| Material | Band gap (eV) |
|---|---|
| CaI₂ | 6.0 |
| Ca₂FeClO₃ | 2.19 |
| Ca₂SnO₄ | 5.05 |
| Ca₅(PO₄)₂(SiO₄) | 5.16 |